InBO3 (R-3c, at 589.3 nm, along c) | experimental | refractive index 1.7756
MgH2SO5 (C2/c, at 589 nm, greatest principal value) | experimental | refractive index 1.584
NH5CO3 (Pccn, powder, at 589 nm, least principal value) | experimental | refractive index 1.421
SrB2O4 (Pbcn, powder, at 589 nm, greatest principal value) | experimental | refractive index 1.66
Zn0.97Mg0.014Fe0.01Ca0.006CO3 (R-3c, at 589 nm, in the basal plane) | experimental | refractive index 1.8485
CaSi2(BO4)2 (Pnma, at 589 nm, least principal value) | experimental | refractive index 1.632
Li2SO5H2 (P21, powder, at 589 nm, greatest principal value) | experimental | refractive index 1.487
Cs2PtBr6 (Fm-3m, powder, at 589 nm) | experimental | refractive index 1.972
LiNO3 (R-3c, powder, at 589 nm, in the basal plane) | experimental | refractive index 1.729
SnO2 (P42/mnm, at 589 nm, in the basal plane) | experimental | refractive index 2.001
AgGaS2 (I-42d, at 10500 nm, in the basal plane) | experimental | refractive index 2.3486
Li3PO4 (Pnma, powder, at 589 nm, least principal value) | experimental | refractive index 1.55
MgSO9H12 (R3, powder, at 589 nm, in the basal plane) | experimental | refractive index 1.51
CsBrO3 (R3m, powder, at 589 nm, along c) | experimental | refractive index 1.601
CaO2H2 (P-3m1, at 589 nm, along c) | experimental | refractive index 1.547
Eu2SiO4 (P21/c, at 589 nm, middle principal value, 295 K) | experimental | refractive index 1.893
Zn0.91Mg0.04Mn0.03Fe0.04Al1.99O4 (Fd-3m, doped, gahnite) | experimental | refractive index 1.7723
BaB2O4 (R-3c, powder, at 589 nm, along c) | experimental | refractive index 1.53
CsCdCl3 (P63/mmc, at 589 nm, in the basal plane) | experimental | refractive index 1.737
MgCl2 (R-3m, at 589.3 nm, in the basal plane) | experimental | refractive index 1.675
KNO3 (Pnma, at 589 nm, least principal value) | experimental | refractive index 1.332
BaCa(CO3)2 (P21/m, at 589 nm, least principal value) | experimental | refractive index 1.525
Na3MnPCO7 (P21/m, at 589 nm, greatest principal value) | experimental | refractive index 1.585
CaSiSnO5 (C2/c, at 589 nm, greatest principal value) | experimental | refractive index 1.798